Bandgap
- In₃Ir: 0 eV
- AgIn₂: 0 eV
- GaInP₂: 1.9 eV
- Ba₂InO₃F: 4.28 eV
- In0.82Ga0.18As: 0.54 eV
- Al0.28In1.72Se3: 2.0 eV